Measured properties

By experiment, one obtains for C3H7N9Te (C2/c, 200 K) a unit cell of 12.0 Å³ per atom.

Measurements on TiP2S6 (Fdd2) yield a unit cell of a = 7.44 Å, b = 10.84 Å, c = 21.54 Å, 24.1 Å³ per atom.

By experiment, one obtains for V0.07TaS2 (R3m, doped, 6R, 300 K) a unit cell of a = 3.34 Å, c = 35.98 Å.

Measurements on C8H9BrF3NO (P1, 200 K) yield a unit cell of 10.8 Å³ per atom.

Measurements on Cs2Sn0.99In0.01I5.99 (Fm-3m) yield a unit cell of a = 11.64 Å.

Measurements on Os5C19O19 (P-1) yield a unit cell of 16.0 Å³ per atom.

By experiment, one obtains for Mo0.9V0.1P (P-6m2) a unit cell of a = 3.21 Å, c = 3.18 Å.

Measurements on Cu (Fm-3m) yield a unit cell of a = 3.61 Å, 11.8 Å³ per atom.

By experiment, one obtains for Ba5Fe4S11 (Pmn21) a unit cell of a = 16.06 Å, b = 7.26 Å, c = 8.86 Å, 25.8 Å³ per atom.

By experiment, one obtains for AuSbTe (C2/c) a unit cell of a = 11.95 Å, b = 4.48 Å, c = 12.34 Å.

By experiment, one obtains for LiCoF4 (P21/c, powder) a unit cell of b = 4.67 Å.

Measurements on Na2GeSe3 (P21/c) yield a unit cell of a = 7.1 Å, b = 16.07 Å, c = 6.07 Å.

By experiment, one obtains for TiC0.63N0.37 (Fm-3m, 298 K) a unit cell of a = 4.29 Å.

By experiment, one obtains for Nb0.522Mo0.453Co2.025 (Fd-3m) a unit cell of a = 6.69 Å.

By experiment, one obtains for TiFeH1.94 (Cmmm) a unit cell of c = 2.83 Å.

Measurements on LiH7C4O2 (P21/c, 298 K) yield a unit cell of 9.5 Å³ per atom.